Laboratory data

Experiment gives KNiF3 (Pm-3m) a shear modulus of 45.6 GPa.
Experiments find that Si2N2O (Cmc21, polycrystal, 100% dense) has a shear modulus of 90.6 GPa.
Experiment gives HgSe (F-43m) a shear modulus of 14.8 GPa.
Experiment gives Fe3S (I-4, powder, tetragonal, magnetic, 300 K) a shear modulus of 46 GPa.
Experiment gives V (Im-3m) a shear modulus of 46.8 GPa.
Experiments find that CaFe(SiO3)2 (C2/c) has a shear modulus of 61.8 GPa.
Experiment gives Ti0.456Mo0.536C0.008 (Im-3m, 295 K) a shear modulus of 59.3 GPa.
Experiments find that Mo0.947Ti0.046C0.006 (Im-3m, 295 K) has a shear modulus of 120.5 GPa.
Experiments find that ScAl3 (Pm-3m, polycrystal) has a shear modulus of 68.4 GPa.
Experiments find that NdGaO3 (Pnma, 77 K) has a shear modulus of 92.4 GPa.
Experiments find that SnO2 (P42/mnm) has a shear modulus of 101 GPa.
Experiment gives MgSiO3 (Pnma, orthorhombic perovskite (Pbnm), 300 K) a shear modulus of 175 GPa.
Experiments find that Fe0.661Ni0.339 (Fm-3m) has a shear modulus of 56 GPa.
Experiment gives Zn (P63/mmc) a shear modulus of 41 GPa.
Experiments find that Cu2Ga0.01Ge0.99Se3 (Imm2) has a shear modulus of 26 GPa.
Experiments find that CdGeAs2 (I-42d) has a shear modulus of 29.5 GPa.
Experiment gives Hf (P63/mmc) a shear modulus of 55.8 GPa.
Experiment gives Na (Im-3m, 295 K) a shear modulus of 1.7 GPa.
Experiment gives Gd2Zr2O7 (Fd-3m) a shear modulus of 92 GPa.
Experiments find that CdSe (P63mc, polycrystal, 295 K) has a shear modulus of 15.29 GPa.
Experiments find that Zr (P63/mmc) has a shear modulus of 36.4 GPa.
Experiments find that SiO2 (P3121, 295 K) has a shear modulus of 44.3 GPa.
Experiments find that Fe (Im-3m, polycrystal) has a shear modulus of 81.2 GPa.
Experiment gives Pu0.9764Ga0.0236 (Fm-3m, 14.63 K) a shear modulus of 20.18 GPa.
Experiment gives Au (Fm-3m) a shear modulus of 27.6 GPa.
Experiments find that NaAlSi3O8 (P-1) has a shear modulus of 36 GPa.
Experiment gives Fe2.98O4 (Fd-3m, 99.5% dense) a shear modulus of 55.5 GPa.
Experiment gives Sm2Zr2O7 (Fd-3m) a shear modulus of 91 GPa.
Experiments find that CaCO3 (Pnma, at room temperature, by Brillouin spectroscopy, on a natural single crystal) has a shear modulus of 35.8 GPa.
Experiment gives Ti2AlC0.5N0.5 (P63/mmc, 300 K) a shear modulus of 123 GPa.
Experiments find that Mg2SiO4 (Fd-3m) has a shear modulus of 120.4 GPa.
Experiments find that TaNbCr2O8 (P42/mnm) has a shear modulus of 119 GPa.